Pr26Ru8In9 (P4/mbm, polycrystal) by measurement -> unit cell a = 12.21 Å
CHON (Pna21, 293 K) by measurement -> unit cell a = 8.41 Å, b = 12.65 Å, c = 6.56 Å, 10.9 Å³ per atom
BaCdP2O7 (P-1) by measurement -> unit cell 13.5 Å³ per atom
BaFe2As1.3P0.7 (I4/mmm, 10 K) by measurement -> unit cell c = 12.73 Å
ErC3O5N9H8 (Fmm2, 296 K) by measurement -> unit cell a = 6.62 Å, b = 11.26 Å, c = 14.19 Å, 10.2 Å³ per atom
CeFeAsO (P4/nmm, powder, tetragonal ZrCuSiAs type, 300 K) by measurement -> unit cell a = 4 Å, c = 8.64 Å
RbMnF4 (P21/c, 293 K) by measurement -> unit cell b = 7.78 Å
PbBiVO5 (P-1, 298 K) by measurement -> unit cell a = 5.61 Å, b = 7.11 Å, c = 7.3 Å
BiAsO4 (P21/c) by measurement -> unit cell b = 7.16 Å
Sr2Fe0.8Mo1.2O6 (I4/mcm, tetragonal perovskite, disordered B site, 300 K) by measurement -> unit cell a = 5.58 Å, c = 7.91 Å
H12PtC4SN2Cl2O2 (P21/c, 100 K) by measurement -> unit cell 11.2 Å³ per atom
C3H4N2O (P212121, 173 K) by measurement -> unit cell c = 9.31 Å
Y0.2La0.2Pr0.2Dy0.2Yb0.2B6 (Pm-3m, cubic CaB6-type) by measurement -> unit cell a = 4.13 Å
C8H32B6CrO2 (P21/c, 193 K) by measurement -> unit cell 8.8 Å³ per atom
Ba2CaTeO6 (Fm-3m, cubic double perovskite (elpasolite type), 293 K) by measurement -> unit cell a = 8.35 Å
HoMnGe (Pnma) by measurement -> unit cell a = 7.01 Å, b = 4.09 Å, c = 8.1 Å, 19.4 Å³ per atom
LuInCu2 (Fm-3m) by measurement -> unit cell a = 6.51 Å, 17.2 Å³ per atom
HgO (Pnma) by measurement -> unit cell a = 6.61 Å, b = 5.52 Å, c = 3.52 Å
AsS (P21/c, 296 K) by measurement -> unit cell 24.9 Å³ per atom
TbMgSn (I4/mmm, powder) by measurement -> unit cell a = 4.38 Å, c = 15.87 Å
Zn0.9919Cd0.0081S (F-43m, 298 K) by measurement -> unit cell a = 5.41 Å
MgCu3H6Cl2O6 (P-3m1, 293 K) by measurement -> unit cell a = 6.27 Å, c = 5.75 Å, 10.9 Å³ per atom
Mg3P4H48N2O30 (C2/m, 289 K) by measurement -> unit cell 8.6 Å³ per atom
NbRhSi (Pnma) by measurement -> unit cell a = 6.38 Å, b = 3.74 Å, c = 7.28 Å
V3Sn (Pm-3n) by measurement -> unit cell a = 4.96 Å
TbMnO3 (Pnma, 295 K) by measurement -> unit cell a = 5.84 Å
TlClO3 (R3m, powder, 298 K) by measurement -> unit cell a = 6.09 Å, c = 8.1 Å
SrFe12O19 (P63/mmc, M-type hexaferrite (magnetoplumbite), 300 K) by measurement -> unit cell c = 23.04 Å
CuC2N6H12O12 (P21/c) by measurement -> unit cell 10.1 Å³ per atom
Co0.8Pt0.2 (P63/mmc) by measurement -> unit cell a = 2.57 Å, c = 4.19 Å
Cs3NdCl6 (Pbcm) by measurement -> unit cell a = 8.28 Å, b = 13.22 Å, c = 26.73 Å, 36.6 Å³ per atom
C6H8O11N10 (P-1, 296 K) by measurement -> unit cell 10.2 Å³ per atom